| Material | $E_g$ (eV) |
|---|---|
| Ca2Sb2O7 | 4.02 |
| LiIn(IO3)4 | 4.27 |
| Hg2Nb2O7 | 1.8 |
| Pr3IrO7 | 0.5 |
| KAl0.33Te1.67O6 | 2.05 |
| Pb2Se2O7 | 3.49 |